Band gap
- Cu2Ga4Te7: 1.04 eV
- CuCd2InSe4: 1.05 eV